LuGa₃ is a metal ($E_g$ = 0 eV). Li0.2Zn0.8Ge1.2Ga0.8N3 has a band gap of 3.16 eV.